For Nb3Tl, the bandgap is zero. Tl2Au4S3 has a 1.63 eV bandgap. It takes 2.03 eV to lift an electron across the bandgap of TlDyP2Se6. The accepted value for the bandgap of Ti4O7 is 0.25 eV. Consider KLaTiO4, which has a bandgap of 4.09 eV. Consider BaLa4Ti4O15, which has a bandgap of 3.85 eV. What is the bandgap of TiGa3? It has none, as it is a metal. For SrTi(PO4)2, the bandgap is around 3.6 eV. Consider Rb3Ti3P5O20, which has a bandgap of 3.54 eV. Ti3Se4 is a metallic conductor, and has no bandgap.